Cs2O
Energy gap: 2.0 eV

Cs2TiAg2S4
Energy gap: 2.44 eV

CsAu
Energy gap: 2.5 eV

Cs2AgF4
Energy gap: 2.2 eV